What is the energy gap of Nb3Pb? It has none, as it is a metal.

PbSb2S4 is a semiconductor with an energy gap of about 1.13 eV.

Na8Pb2(Ge2S6)2 is a semiconductor with an energy gap of 2.43 eV.

PbSbO2Br is a semiconductor whose energy gap is around 2.67 eV.

The conduction band of Pb3O4 lies 2.14 eV above its valence band.

The energy gap in PbO (tetragonal) amounts to approximately 1.9 eV.